Table 6. Energy gap of some solids
Material	E_g (eV)
CuTeBr	1.4
tetracesium lead hexabromide	3.9
Hg₃Te₂Br₂	2.7
bismuth(I) bromide	0.22
RbSn₂Br₅	3.08
Cs3Bi2Br4.48Cl4.52	2.78
titanium oxybromide	1.65
cesium europium bromide (CsEuBr₃)	2.9
Cs1.96K0.04AgBiBr6	1.75
bismuth tellurobromide (BiTeBr)	0.62